Measurements on Pr2Re3Si5 (P4/mnc, of the Pr moments, by heat capacity, on a single crystal, for Pr) yield a Néel temperature of 9 K. By experiment, one obtains for CsVI3 (P63/mmc, by neutron scattering) a Néel temperature of 34.8 K. By experiment, one obtains for GdNi2B2C (I4/mmm, of the Gd moments, from the specific heat, on a single crystal, for Gd) a Néel temperature of 19.5 K. By experiment, one obtains for FeTe2O5Br (P21/c) a Néel temperature of 11 K. Measurements on GdPd3 (Pm-3m, by magnetic susceptibility, on a polycrystal) yield a Néel temperature of 6.5 K. By experiment, one obtains for CaRhO3 (Cmcm) a Néel temperature of 90 K. Measurements on KCrF3 (C2/m, where incommensurate order sets in, from the heat capacity, on a polycrystal) yield a Néel temperature of 79.5 K. By experiment, one obtains for U3O8 (Amm2) a Néel temperature of 25 K. Measurements on NiBr2 (R-3m, by magnetic susceptibility, on a single crystal) yield a Néel temperature of 45 K. By experiment, one obtains for PtSbYb (F-43m, roughly, by magnetic susceptibility and specific heat, on a single crystal) a Néel temperature of 0.34 K. Measurements on Ba3LaRu2O9 (P63/mmc, by elastic neutron scattering, on a polycrystal) yield a Néel temperature of 26 K. By experiment, one obtains for EuF2 (Fm-3m, by Mössbauer spectroscopy) a Néel temperature of 1 K. By experiment, one obtains for MnO (Fm-3m, by neutron diffraction, on a single crystal) a Néel temperature of 118 K. By experiment, one obtains for NdMnAsO (P4/nmm, of the Mn moments, extrapolated from the ordered moments up to 300 K, by neutron diffraction, on a powder, for Mn) a Néel temperature of 359 K. Measurements on PrRu2Si2 (I4/mmm, of the Pr moments, from the specific heat, for Pr) yield a Néel temperature of 16 K. By experiment, one obtains for NiPS3 (C2/m, by resonant x-ray diffraction, on a single crystal) a Néel temperature of 155.5 K.